For BaFe2As2, the band gap is zero. SrFe2P2 is a metal, with no band gap. Going from BaFe2Se3 to YFeO3, the band gap rises from 0.25 eV to 2.6 eV. SrRbFe4As4 is metallic, so its band gap is 0 eV. The conduction band of Ca2FeOsO6 lies approximately 1.2 eV above its valence band.